| Material | E_g (eV) |
|---|---|
| zinc indium selenide | 1.82 |
| InGaZn9O12 | 3.02 |
| lithium zinc arsenide | 1.51 |
| Zn0.95Mg0.05O | 3.26 |